Reported measurements

AlH3 (Fd-3m, by differential scanning calorimetry) was studied experimentally, and its formation enthalpy equals -7.99 kJ/mol.
As measured, Mg2FeH6 (Fm-3m, from the van 't Hoff equation) is found to have a formation enthalpy of -232 kJ/mol.
UN1.606 (Ia-3, 298.15 K) was studied experimentally, and its formation enthalpy equals -382 kJ/mol.
As measured, Na3Bi (P63/mmc, powder) is found to have a formation enthalpy of -180 kJ/mol.
Ti2Ni (Fd-3m, give or take 0.018, by solution calorimetry) was studied experimentally, and its formation enthalpy equals -75.8 kJ/mol.
As measured, Li2Ca (P63/mmc, by solution calorimetry) is found to have a formation enthalpy of -8.1 kJ/mol.
FeCl2 (R-3m, 298.15 K) was studied experimentally, and its formation enthalpy equals -341.3 kJ/mol.
CaMg2 (P63/mmc) was studied experimentally, and its formation enthalpy equals -39.42 kJ/mol.
As measured, NiWO4 (P2/c) is found to have a formation enthalpy of -1127 kJ/mol.
As measured, AgReO4 (I41/a) is found to have a formation enthalpy of -736.4 kJ/mol.
ScCl3 (R-3, 298.15 K) was studied experimentally, and its formation enthalpy equals -944.8 kJ/mol.
CsICl2 (R-3m, powder) was studied experimentally, and its formation enthalpy equals -511 kJ/mol.
As measured, Y5Mg24 (I-43m) is found to have a formation enthalpy of -176.9 kJ/mol.
Mg(SbO3)2 (P42/mnm, at 298 K, from the Gibbs energy and entropy) was studied experimentally, and its formation enthalpy equals -1733 kJ/mol.
As measured, Li3PO4 (Pmn21, powder, 298.15 K) is found to have a formation enthalpy of -2096 kJ/mol.
Fe2N (Pbcn, powder, 298 K) was studied experimentally, and its formation enthalpy equals -34.01 kJ/mol.
As measured, In0.1Pb0.9 (Fm-3m, 315 K) is found to have a formation enthalpy of 0.4184 kJ/mol.
As measured, C3H7O2NS (P212121) is found to have a formation enthalpy of -534 kJ/mol.
OsO2 (P42/mnm, 298 K) was studied experimentally, and its formation enthalpy equals -294.7 kJ/mol.
As measured, C2H6O2S (Cmcm) is found to have a formation enthalpy of -449.8 kJ/mol.
CeC2 (I4/mmm, 298 K) was studied experimentally, and its formation enthalpy equals -76.21 kJ/mol.
AlNi3 (Pm-3m) was studied experimentally, and its formation enthalpy equals -162 kJ/mol.
As measured, Pr2SO2 (P-3m1, powder) is found to have a formation enthalpy of -1743 kJ/mol.
As measured, Na4SiO4 (P-1, 298 K) is found to have a formation enthalpy of -2100 kJ/mol.
LuNi (Pnma, give or take 0.023, by high-temperature direct synthesis calorimetry) was studied experimentally, and its formation enthalpy equals -95 kJ/mol.
As measured, CaCN2 (R-3m, powder, 298 K) is found to have a formation enthalpy of -351 kJ/mol.
Br3CdRb (Pnma, by solution calorimetry) was studied experimentally, and its formation enthalpy equals -727 kJ/mol.
As measured, Ca2Ag7 (Cmcm, by solution calorimetry) is found to have a formation enthalpy of -169 kJ/mol.
As measured, MgPt3 (Pm-3m, at 298 K, by solution calorimetry) is found to have a formation enthalpy of -178 kJ/mol.
As measured, CoAs2.92 (Im-3, 298.15 K) is found to have a formation enthalpy of -88.2 kJ/mol.
PuClO (P4/nmm, 298.15 K) was studied experimentally, and its formation enthalpy equals -930.9 kJ/mol.
As measured, LiCaN (Pnma, powder) is found to have a formation enthalpy of -217 kJ/mol.